AgSb0.3Bi2.7S5 is a semiconductor with a bandgap of approximately 0.6 eV. With a bandgap of 0.72 eV, AgTlSe₂ is a semiconductor. The accepted value for the bandgap of AgBr is 2.6 eV. Ag₂Ta₄O₁₁ is characterized by a bandgap of 3.9 eV.